The conduction band of LaFS0.51Se0.49 lies 2.35 eV above its valence band.

The accepted value for the band gap of Cu0.665Ga0.635Ge0.36S2 is about 2.28 eV.

It takes about 2.38 eV to lift an electron across the band gap of Li2SnS3.

The valence and conduction bands of EuErCuS3 are separated by 1.93 eV.